| Crystal | Eg (eV) |
|---|---|
| Cr₃Ru | 0 |
| NiCr₂O₄ | 1.8 |
| TmCrO₃ | 3.29 |
| Cr₃Os | 0 |